For LuB₂Ru₃, the gap is zero.

AuIn has a gap of 0 eV. It is a metal.

UAu₂Al has a gap of 0 eV. It is a metal.

Cs₂Au₂Br₆ exhibits a gap of about 1.6 eV.

Rb₂Au₂I₆ is known to have a gap of 1.11 eV.

The gap of Zr₃Au is 0 eV, as it is metallic.

What is the gap of Yb₃In₃Ge₂Au? It has none, as it is a metal.

The gap of gold diantimonide (AuSb₂) is 0 eV, as it is metallic.

BaAu₂S₂ (Eg = 2.49 eV) is a semiconductor.

CeAuAl₃ is metallic, so its gap is 0 eV.